ZrV₂ is metallic, so its band gap is 0 eV.

What is the band gap of V₃B₂? It has none, as it is a metal.

What is the band gap of LaVSb₃? It has none, as it is a metal.

Lu0.5Dy0.5VO4 has a band gap of around 3.64 eV.

The band gap of vanadium oxymonochloride is approximately 2.0 eV.

V₃Pb has no band gap: it is a metal.